Table 8. Bandgap of some solids
Material	Eg (eV)
NdHfO2N	3.4
HfN	0